HoNi0.92Sb
Band gap: 0.15 eV

Rb7Sb3Cl16
Band gap: 3.27 eV

LaSbSe2O
Band gap: 1.0 eV

Ca5In2Sb6
Band gap: 0.64 eV